TlSn2I5
Band gap: 2.14 eV

Cs2Sn2IBr5
Band gap: 1.71 eV

Cs2SnI3Br3
Band gap: 1.43 eV

CsI3
Band gap: 1.79 eV

AsI3
Band gap: 2.08 eV

ZrI2
Band gap: 0.1 eV

Ag3SI (β)
Band gap: 1.11 eV

VI3
Band gap: 0.7 eV

Nb3Se12I
Band gap: 0.2 eV

BiOIO3
Band gap: 3.2 eV